It takes around 2.5 eV to lift an electron across the band gap of MnGeN₂.

It takes 2.0 eV to lift an electron across the band gap of Ag₂MnSnS₄.

What is the band gap of Mn₃B₄? It has none, as it is a metal.

Mn₃Si has no band gap: it is a metal.

What is the band gap of PrMnO₃? It is about 1.0 eV.

The band gap of MnP is 0 eV, as it is metallic.